The valence and conduction bands of CdMoTeO6 are separated by 3.59 eV.

Consider Ba2PbO4, which has a bandgap of 1.7 eV.

For PbTa4O11, $E_g$ = 3.8 eV.

Another example is SnO, with a bandgap of about 0.7 eV.

The bandgap of TmCrO3 is approximately 3.29 eV.

The bandgap in NaMnPO4 amounts to approximately 5.18 eV.